Task: give the experimental result for TaC0.994 (Fm-3m).
Answer: Young's modulus 537 GPa